Reported measurements

## TiO2 (P42/mnm, 6 K): Electron g factor along [001] of the isolated neutral F donor on an O site in rutile TiO2 (under 1 ppm F). The centre has spin S = 1/2, one unpaired electron mainly on one Ti next to the F, so its moment is g/2 Bohr magnetons. The two principal values normal to [001] are 1.9746 and 1.9782
Lab-measured results
value: 1.943 g factor (dimensionless)